Table 4. Band gap of some solids
Material	E_g (eV)
RbBiS2	1.36
bismuth selenobromide	1.5